Values from experiment

compound & method & electronic permittivity \\
\hline
Cd3P2 (P42/nmc) & experiment & 14 \\
InSb (F-43m, zincblende) & experiment & 15.8 \\
BaBiO3 (C2/m) & experiment & 5 \\
CuWO4 (P-1, along c) & experiment & 4.5 \\
CaO (Fm-3m) & experiment & 3.27 \\
TiO2 (P42/mnm) & experiment & 6.34 \\
CdSe (P63mc, in the basal plane, 300 K) & experiment & 6.2 \\
CeFe4P12 (Im-3, filled skutterudite, cubic) & experiment & 32 \\
La2CoMnO6 (P21/c, ceramic, monoclinic ordered double perovskite, 300 K) & experiment & 4.9 \\
SnS (Pnma, along b, 300 K) & experiment & 19 \\
HfSe2 (P-3m1, in the basal plane) & experiment & 7.25 \\
InSe (R3m, layered, along c) & experiment & 7 \\
Cu2ZnSnS0.92Se3.08 (I-4) & experiment & 7.4 \\
Ge2Sb2Te4Se (R-3m) & experiment & 28.1 \\
Al0.81In0.19N (P63mc, film, in the basal plane, 300 K) & experiment & 4.65 \\
Sr2TiO4 (I4/mmm, powder) & experiment & 4.5 \\
MnWO4 (P2/c, monoclinic wolframite-type, along b, 10 K) & experiment & 5.48 \\
YbF3 (Pnma, along b, 295 K) & experiment & 2.367 \\
Si3N4 (P63/m) & experiment & 4 \\
BaF2 (Fm-3m, 295 K) & experiment & 2.12 \\